Table 5. Band-gap energy of some solids
Material	Eg (eV)
Cd0.37Zn0.63Se	2.23
Zn0.88Mn0.12Te	2.32
Cs3ZnI5	4.33
ZnSe0.91Te0.09	2.42
ZnS2	2.7
BaZn(TeO3)Cl2	4.48
Na6ZnSe4	3.0
K3Rb3Zn4Sn3Se13	2.6
ZnBaOS	3.9
Zn0.12Mn0.88Ga2Se4	2.65